CeAu4Cd2 (I4/mmm, powder) | experimental | unit cell a = 7.146 Å
C2H9N4O4P (Cc, 80 K) | experimental | unit cell a = 6.683 Å, b = 6.753 Å, c = 16.243 Å